Ba2YNbO6 is a wide-gap material with a band gap of around 3.8 eV. With a band gap of 7.2 eV, YOF is an insulator. YPdBi has a 0.1 eV band gap. For YMg2Cu9, the band gap is zero. Y2C has a band gap of 0 eV. It is a metal. Ge2Y is a metal, with no band gap.